It takes 0.17 eV to lift an electron across the band gap of Dy2Mo2O7. Ce4Se3O4 is a semiconductor whose band gap is about 1.69 eV.